Another example is Sr3SiO, with a bandgap of 0.84 eV.

Sr2ZnCu2(SO)2 possesses a bandgap of about 2.7 eV.

E_g(Sr2Ni0.8Zn0.2TeO6) = 3.76 eV.

Sr2Sb2S3O2 is a semiconductor whose bandgap is 2.44 eV.